The conduction band of Ba2In2Si3O10S lies around 4.64 eV above its valence band.

The valence and conduction bands of CsInSe2 are separated by about 2.81 eV.

Bi3In5 has a band gap of 0 eV. It is a metal.

For Eu3In2P4, the band gap is approximately 0.5 eV.

What is the band gap of Ga0.832In0.168As0.134Sb0.866? It is 0.56 eV.

For In3As1.989P1.011, the band gap is 0.7 eV.